Some typical values of the band-gap energy are 3.8 eV for BaTi(PO4)2, 1.0 eV for LaMnPO, 0 eV for Mo8P5, 0 eV for WP, 0 eV for Mo4P3, 0.9 eV for CuGe2P3, 0 eV for NbPRh, 0.3 eV for P (black), 0 eV for EuCo2P2 and 1.23 eV for TlBiP2Se6.